Cu1.92Zn0.98Ge0.18Si0.85Se4 is a semiconductor. Its energy gap is approximately 1.95 eV.

InSbSe₃ exhibits an energy gap of about 1.1 eV.

The energy gap in Ga2Se1.2Te1.8 amounts to approximately 1.3 eV.

How wide is the energy gap in MnSb₂Se₄? It's around 0.31 eV.

For EuSe, $E_g$ = 1.8 eV.

Another example is Cu2.05Mn0.98Sn0.99Se4, with an energy gap of 1.21 eV.

How wide is the energy gap in SnS1.25Se0.75? It's 1.71 eV.

The energy gap is 2.01 eV in SnS1.88Se0.12, against 1.0 eV in IrSe₂.

Consider KGaGeSe₄, which has an energy gap of 2.32 eV.